CaNi₂As₂ is a metallic conductor, and has no gap. The gap of Ce₂Ni₃Si₅ is 0 eV, as it is metallic. NiBr₂ exhibits a gap of approximately 3.5 eV. Another example is ZrNiSn, with a gap of about 0.46 eV.